W3P
Band gap: 0 eV

CsHf0.5W1.5O6
Band gap: 3.5 eV

Xe
Band gap: 9.3 eV

Ge10Ir4Y5
Band gap: 0 eV

Cs2NaYI6
Band gap: 3.65 eV

Rh3Si5Y2
Band gap: 0 eV

Y2C3
Band gap: 0 eV

Y2Ni7
Band gap: 0 eV

YTaO4
Band gap: 5.1 eV

Y3Al5O12
Band gap: 6.5 eV